| Crystal | Eg (eV) |
|---|---|
| K2BaP2S6 | 4.1 |
| KH3(SeO3)2 | 4.88 |